Laboratory data

Ne (Fm-3m) by measurement -> volume change on melting 15.6 %
Pd (Fm-3m) by measurement -> volume change on melting 5.9 %